Ag2SO4 ($E_g$ = 3.86 eV) is a wide-gap material.

The band gap in Nd2Hf2O7 amounts to about 5.0 eV.

It takes about 5.06 eV to lift an electron across the band gap of Na2H3C3N3O4.

The band gap of ScV0.1P0.9O4 is 4.24 eV.

The valence and conduction bands of CoTiO3 are separated by about 2.25 eV.

ZrV2O7 is a semiconductor whose band gap is around 2.05 eV.